| Crystal | $E_g$ (eV) |
|---|---|
| AgNbO3 | 2.8 |
| LaNbO4 | 4.35 |
| Cs2Nb4O11 | 3.7 |
| GdNbO4 | 4.93 |
| CsLa2Ti2NbO10 | 3.85 |
| ScNbO4 | 4.8 |